Laboratory data

[measured] FePH5CO8 (P21/c, 120 K): unit cell = 9.59 Å³ per atom
[measured] CeMnPO (P4/nmm): unit cell = a = 4.02 Å, c = 8.742 Å
[measured] Sr3Ir2O7F2 (C2/c, powder, fluorinated bilayer Ruddlesden-Popper, monoclinic): unit cell = a = 24.207 Å, b = 5.45 Å, c = 5.506 Å
[measured] Pd0.90Al0.10 (Fm-3m): unit cell = a = 3.874 Å
[measured] PuS (Fm-3m): unit cell = a = 5.541 Å, 21.27 Å³ per atom
[measured] NpSi (Pnma): unit cell = a = 7.798 Å, b = 3.836 Å, c = 5.666 Å, 21.18 Å³ per atom
[measured] C4H6O (P21/c, 223 K): unit cell = 8.02 Å³ per atom
[measured] RbAlAs2O7 (P-1): unit cell = 13.80 Å³ per atom